Reported measurements

According to lab measurements, Cu3Mo2O9 (P21/m, powder, monoclinic P2_1/m, for Cu, 1.6 K) has an ordered moment of 0.57 μB.
According to lab measurements, NpGa3 (Pm-3m, polycrystal, for Np) has an ordered moment of 1.56 μB.